Experimental results

[experimental] Ga6Te10Pb (P3121, polycrystal, 98% dense, 298 K): Young's modulus = 35.2 GPa
[experimental] Cr2AlC (P63/mmc): Young's modulus = 288 GPa